CdSnSCl2 is a semiconductor with a band gap of 2.87 eV.

The band gap in Cu2BaSnS4 amounts to about 1.95 eV.

For Cs2SnBr4.25Cl1.75, the band gap is around 3.33 eV.

What is the band gap of Y2Rh3Sn5? It has none, as it is a metal.